Some typical values of the bandgap are 0 eV for SrNi₂As₂, 2.1 eV for Hg₃AsSe₄Br, 0 eV for UAsTe, 0.72 eV for Ga0.5In0.5As, 1.24 eV for Cu₃AsS₄, 2.31 eV for AsI₃(S₈)₃, 0.7 eV for In3As1.989P1.011, 0.45 eV for PdPAs, 0.56 eV for InAs0.81P0.19 and 0 eV for LaNi₂AsN.